The band gap of dicalcium magnesium disilicate is about 7.0 eV.

How wide is the band gap in (Al0.17Ga0.83)2O3? It's 4.98 eV.

Ba₃Lu₄O₉ possesses a band gap of approximately 5.64 eV.

Y4O4Se2.83 is a semiconductor with a band gap of around 1.28 eV.

Going from YTiO₃ to BaLa₂ZnO₅, the band gap rises from 1.0 eV to 4.7 eV.

Another example is zinc metavanadate (ZnV₂O₆), with a band gap of around 2.09 eV.

BaZr0.9999Bi0.0001O3's band gap is about 4.9 eV.

Going from FeAgO₂ to calcium metatantalate, the band gap rises from 1.82 eV to 4.0 eV.